Laboratory data

compound & method & unit cell \\
\hline
Rb2Ba(MoO4)2 (R-3m, powder, 298 K) & experiment & c = 22.017 Å \\